Reported measurements

formula & method & Debye temperature [K] \\
\hline
Sb (R-3m, calorimetric) & experiment & 210 \\
La3Se4 (I-43d, calorimetric) & experiment & 201 \\
ZnTiNi2Sb2 (F-43m, elastic) & experiment & 324 \\
V3Ir (Pm-3n, calorimetric) & experiment & 460 \\
LiBi (P4/mmm, calorimetric) & experiment & 133 \\
Tm (P63/mmc) & experiment & 200 \\
SrPtSi3 (I4mm, polycrystal, calorimetric) & experiment & 343 \\
CrGe (P213, calorimetric) & experiment & 480 \\
Cu0.05ZrTe3 (P21/m, doped, monoclinic ZrTe3, calorimetric) & experiment & 186 \\
Au2Pb (Pbcn, low-temperature primitive orthorhombic, calorimetric) & experiment & 133 \\
MgPd2Sb (Fm-3m, polycrystal, calorimetric) & experiment & 250 \\
HfCoSb (F-43m, polycrystal, elastic) & experiment & 340 \\
ZnO (P63mc, calorimetric) & experiment & 414 \\
Pd0.3Rh0.7 (Fm-3m, calorimetric) & experiment & 447.5 \\
Fe3O4 (Cc, calorimetric) & experiment & 460 \\
Nb4SiNi (P4/mcc, calorimetric) & experiment & 415 \\
La3Co4Sn13 (Pm-3n, polycrystal, calorimetric) & experiment & 220 \\
Cu2CoSnSe4 (I-42m, ceramic, 97% dense, stannite, elastic, 300 K) & experiment & 236 \\
Cr0.72Ru0.28 (Im-3m, disordered body-centred cubic, calorimetric) & experiment & 485 \\
Cu2ZnGeS4 (I-42m, polycrystal, elastic) & experiment & 340 \\
Pb0.2Sn0.8Se0.2Te0.8 (Fm-3m, elastic) & experiment & 190.5 \\
LiCl (Fm-3m, elastic, 300 K) & experiment & 398 \\
Ga2Ru (Fddd, ceramic, orthorhombic TiSi2 type, elastic) & experiment & 450 \\
Nb0.9Mo0.1 (Im-3m, calorimetric) & experiment & 275 \\